Table 9. Band gap of some solids
Material	$E_g$ (eV)
BaGeOS2	4.43
Sr2FeGe2S6O	2.24
K3Ta2S11	2.21
Sm2Ti2S2O5	2.0